Consider Sn4Se3S, which has a band gap of approximately 0.94 eV.

The band gap in ZrSnS3 amounts to about 1.16 eV.

AlSnBO4 is a wide-gap material. Its band gap is 3.73 eV.

For copper zinc tin selenide (Cu2ZnSnSe4), E_g = 1.0 eV.

KSnAsS5 has a 2.11 eV band gap.

The band gap of Ce3Sn is 0 eV, as it is metallic.

EuCu2SnSe4's band gap is about 1.55 eV.

For Ga2Sn2S5, the band gap is around 2.14 eV.

Take the band gap of Cu2Sn0.5Si0.5S3 to be 1.4 eV.

SnS1.6Se0.4 (E_g = 1.9 eV) is a semiconductor.